Values from experiment

## Bi2Te3 (R-3m): Slope of the thermal (resistivity-derived) band gap of bulk Bi2Te3, extrapolated to 0 K, with hydrostatic pressure (not biaxial strain), from 1 to 30 000 atm; negative means the gap narrows under compression, here from 0.171 eV to 0.104 eV
Measured results
value: -2 10^-6 eV/atm